Measured properties

Q: What unit cell has been measured for BaTb2ZnO5 (Pnma)?
A: a = 12.429 Å, b = 5.756 Å, c = 7.122 Å, 14.15 Å³ per atom.

Q: What unit cell has been measured for LaAlO3 (Pm-3m)?
A: a = 3.78 Å, 10.80 Å³ per atom.

Task: give the experimental result for Ag0.495Cd0.505 (P63/mmc).
Answer: unit cell a = 2.987 Å, c = 4.825 Å

Task: give the experimental result for HgC2N2 (I-42d).
Answer: unit cell a = 9.692 Å, c = 8.902 Å, 20.90 Å³ per atom

Q: What unit cell has been measured for CeNiGe3 (Cmmm, powder, orthorhombic SmNiGe3-type, Cmmm setting, 300 K)?
A: a = 4.138 Å, b = 21.838 Å, c = 4.17 Å.

Task: give the experimental result for HoFe0.5Cr0.5O3 (Pnma, orthorhombic GdFeO3-type perovskite, Pbnm setting, 300 K).
Answer: unit cell a = 5.266 Å, b = 5.556 Å, c = 7.576 Å

Q: What unit cell has been measured for Cs3Bi2Br4.48Cl4.52 (P-3m1)?
A: a = 7.797 Å, c = 9.59 Å.

Task: give the experimental result for Fe0.55Co0.45Sn (P6/mmm, 300 K).
Answer: unit cell a = 5.291 Å, c = 4.371 Å

Q: What unit cell has been measured for Dy2Mn2O7 (Fd-3m)?
A: a = 9.929 Å.

Q: What unit cell has been measured for Fe3P2H2O10 (P21/c, 110 K)?
A: 10.50 Å³ per atom.

Task: give the experimental result for CeSn3 (Pm-3m).
Answer: unit cell a = 4.711 Å, 26.14 Å³ per atom

Task: give the experimental result for NaGdF4 (P-6).
Answer: unit cell a = 6.033 Å, c = 3.612 Å

Task: give the experimental result for MoS2 (P63/mmc, 2H hexagonal).
Answer: unit cell a = 3.169 Å, c = 12.324 Å

Task: give the experimental result for Ni0.096Au0.904 (Fm-3m, nanostructure).
Answer: unit cell a = 4.03 Å

Task: give the experimental result for C8H24F6N2Tc (R-3, 200 K).
Answer: unit cell a = 7.992 Å, c = 20.039 Å, 9.01 Å³ per atom

Q: What unit cell has been measured for TiNi (P21/m)?
A: 13.68 Å³ per atom.

Task: give the experimental result for GaH12C4NO (P21/c, 153 K).
Answer: unit cell 9.16 Å³ per atom

Task: give the experimental result for C4H9NO2S (P-1, 295 K).
Answer: unit cell a = 5.195 Å, b = 5.504 Å, c = 11.427 Å

Task: give the experimental result for CsBF4 (Pnma).
Answer: unit cell a = 9.675 Å, b = 5.885 Å, c = 7.647 Å, 18.14 Å³ per atom

Q: What unit cell has been measured for CsMnSb (P4/nmm, powder, 10 K)?
A: c = 8.891 Å.

Q: What unit cell has been measured for Pd1.1Ni1.9P (Cmcm)?
A: a = 3.471 Å, b = 8.444 Å, c = 6.608 Å.

Q: What unit cell has been measured for H5C2Cl (P21/c, 100 K)?
A: 10.85 Å³ per atom.

Q: What unit cell has been measured for SrErCuSe3 (Cmcm, powder)?
A: a = 4.069 Å, b = 13.476 Å, c = 10.465 Å.

Task: give the experimental result for Pb1.02Se (Fm-3m).
Answer: unit cell a = 6.12 Å